Table 1. Gap of some solids
Material	$E_g$ (eV)
zirconium pyrovanadate (ZrV₂O₇)	2.05
Zr₄Pd₂O	0
BaZr0.999Bi0.001O3	4.9
zirconium monosulfide	0
ZrSnS₃	1.16
NiZr	0